TlNi2S2 (I4/mmm, ThCr2Si2-type tetragonal, in the basal plane, 300 K) by measurement -> resistivity 68 μΩ cm
RhGe (P213, 300 K) by measurement -> resistivity 150 μΩ cm
HfSi2 (Cmcm, 295 K) by measurement -> resistivity 50 μΩ cm
NiAs (P63/mmc, powder, 300 K) by measurement -> resistivity 34 μΩ cm
Al (Fm-3m, film, 70 nm, 295 K) by measurement -> resistivity 2.9 μΩ cm
UPt3 (P63/mmc, along c, 295 K) by measurement -> resistivity 132 μΩ cm
Y (P63/mmc, in the basal plane, 295 K) by measurement -> resistivity 72.5 μΩ cm
MgB2 (P6/mmm, polycrystal, 300 K) by measurement -> resistivity 9.6 μΩ cm
RuO2 (P42/mnm, 295 K) by measurement -> resistivity 28 μΩ cm
ReO3 (Pm-3m, 300 K) by measurement -> resistivity 6.95 μΩ cm
Co2MnGa (Fm-3m, L2_1 full Heusler, 300 K) by measurement -> resistivity 80 μΩ cm
EuRhIn (Pnma, 295 K) by measurement -> resistivity 58 μΩ cm
Co9S8 (Fm-3m, polycrystal, 300 K) by measurement -> resistivity 80 μΩ cm
NiSi2 (Fm-3m, 295 K) by measurement -> resistivity 50 μΩ cm
EuNi1.64Sb2 (I4/mmm, in the basal plane, 300 K) by measurement -> resistivity 90 μΩ cm
UCuPO (P4/nmm, in the basal plane, 299 K) by measurement -> resistivity 745 μΩ cm